The bandgap of Al₅C₃N (2.2 eV) is narrower than that of Al0.44In0.56P (2.33 eV).